Reported measurements

## TiSe2 (P-3m1): Mean change with hydrostatic pressure of the TiSe6 octahedron's volume in 1T-TiSe2; negative means it shrinks. From 22.21 Å^3 at 0 GPa and 215 K to 21.42 Å^3 at 3.12 GPa and 110 K, both without the charge density wave
Measured results
value: -0.25 Å^3/GPa